Another example is lead sulfide (PbS), with a band gap of 0.41 eV.

For SnS1.7Se0.3, the band gap is 1.87 eV.